Li2CdSiS4 is a wide-gap material with a band gap of 3.76 eV. Cu2Sn0.5Si0.5S3 is a semiconductor. Its band gap is 1.4 eV. With a band gap of about 3.25 eV, Bi12SiO20 is a wide-gap material. What is the band gap of CePtSi2? It has none, as it is a metal. Going from Si0.068Ge0.916Sn0.016 to Si4Al2O2N6, the band gap rises from 0.71 eV to 6.2 eV.